Consider Rb₂TiCu₂S₄, which has an energy gap of 2.19 eV. CuIn0.88Ga0.12Se2 is characterized by an energy gap of about 1.02 eV. Copper indium selenide is known to have an energy gap of about 1.02 eV. Cupric tungstate (CuWO₄) is a semiconductor whose energy gap is 2.3 eV.